What is the bandgap of Cr₃Ge? It has none, as it is a metal.

For Na₈Eu₂(Ge₂S₆)₂, the bandgap is approximately 2.15 eV.

How wide is the bandgap in Ca₃GeO? It's 0.8 eV.

Ce(AgGe)₂ is metallic, so its bandgap is 0 eV.

Consider Pb₅Ge₃O₁₁, which has a bandgap of 3.2 eV.

UPt₄Ge₁₂ has a bandgap of 0 eV. It is a metal.